Hf2InC
Forbidden gap: 0 eV

K4Hf3Se14
Forbidden gap: 2.02 eV

HgGa2S4
Forbidden gap: 2.84 eV

RbHgSbSe3
Forbidden gap: 1.75 eV